Measured properties

composition	unit cell (experimental)
BaTi18Mn3O38 (R-3)	a = 10.437 Å, c = 20.887 Å, 10.95 Å³ per atom
GdB6 (Pm-3m, 300 K)	a = 4.107 Å
Fe2TiAl (Fm-3m)	a = 5.878 Å
C7H5F8O2Sb (P-1, 123 K)	12.22 Å³ per atom